Another example is Rb2TiCu2S4, with a forbidden gap of about 2.19 eV.

The conduction band of RbZn2BBr2O3 lies approximately 5.79 eV above its valence band.

Eg(RbLaTa2O7) = 3.88 eV.

RbAgSe4 has a 1.58 eV forbidden gap.

RbF has a 10.3 eV forbidden gap.

RbFe2As2 is a metal, with no forbidden gap.